Caesium bismuthide (Cs3Bi)'s forbidden gap is 0.5 eV.

Bi0.6Dy0.4VO4 possesses a forbidden gap of approximately 2.62 eV.

Bismuth oxyiodide is a semiconductor. Its forbidden gap is about 1.79 eV.

Bi2ClIO2 is a semiconductor with a forbidden gap of 1.86 eV.